The valence and conduction bands of InSb are separated by approximately 0.17 eV.

What is the bandgap of Sm₄GaSbS₉? It is about 2.23 eV.

The bandgap of BaOs₄Sb₁₂ is 0 eV, as it is metallic.

Cs3Sb0.48Bi1.52Cl9 is a semiconductor with a bandgap of 2.88 eV.